With a bandgap of about 0.31 eV, Cu₃SbSe₄ is a narrow-gap material.

UAgCu₄ is a metallic conductor, and has no bandgap.

$E_g$(CuBr) = 2.99 eV.

The valence and conduction bands of ScCuCa0.05O2 are separated by 3.93 eV.

Cu₇GeSe₅I possesses a bandgap of about 1.37 eV.

For LaCu₆, the bandgap is zero.